How wide is the bandgap in Li2La2Ti3O10? It's 3.64 eV. LaS0.108Se0.892F has a 2.23 eV bandgap.